Experimental results

## TiGa3 (I4/mmm)
Measured results
unit cell: a = 3.93 Å, c = 8.11 Å, 15.7 Å³ per atom

## LaSb5O12 (R-3m, 295 K)
Measured results
unit cell: a = 7.27 Å, c = 16.47 Å